CsBC2F8 (P21/m) | experimental | unit cell 15.45 Å³ per atom
YbNiO3 (P21/c) | experimental | unit cell 10.35 Å³ per atom
Ba(BeN)2 (I4/mcm, powder) | experimental | unit cell a = 5.665 Å, c = 8.394 Å
KInAs2O7 (P-1, 293 K) | experimental | unit cell a = 7.712 Å, b = 8.554 Å, c = 10.461 Å
La0.1Y1.9O3 (Ia-3, doped, cubic bixbyite, 300 K) | experimental | unit cell a = 10.624 Å
Ce(OH)3 (P63/m, nanostructure, 300 K) | experimental | unit cell a = 6.49 Å, c = 3.798 Å
Cr3Cu2SbS7Se (Fd-3m) | experimental | unit cell a = 10.044 Å
C13H12Cl2N2OZn (P-1, 293 K) | experimental | unit cell a = 7.996 Å, b = 9.379 Å, c = 11.06 Å
FePH4O6 (Pbca, 295 K) | experimental | unit cell a = 8.705 Å, b = 9.867 Å, c = 10.097 Å, 9.03 Å³ per atom
K3AgC4S4N4 (P21/c, 293 K) | experimental | unit cell 21.78 Å³ per atom
ZrMoFe (P63/mmc) | experimental | unit cell a = 5.173 Å, c = 8.461 Å
Li2Si2O5 (Pbcn) | experimental | unit cell a = 5.683 Å, b = 4.784 Å, c = 14.648 Å, 11.06 Å³ per atom